CdGa₄Sb₄Te is a semiconductor. Its band gap is around 0.8 eV. With a band gap of 2.54 eV, CsCdYSe₃ is a semiconductor.